Ba₃GeO is a semiconductor whose band gap is about 0.58 eV.

The band gap of Ce₄Se₃O₄ (1.69 eV) is narrower than that of Ti0.993V0.007O2 (3.18 eV).

Lanthanum lutetium oxide is an insulator whose band gap is approximately 5.6 eV.